Measured properties

Q: What Vickers hardness has been measured for Ni3B (Pnma)?
A: 11.7 GPa.